Sodium nitrite is characterized by a band gap of about 3.14 eV. Take the band gap of sodium indate to be 3.9 eV. With a band gap of around 3.25 eV, sodium tetrathiostannate is a wide-gap material. Another example is sodium metastannate, with a band gap of 4.2 eV.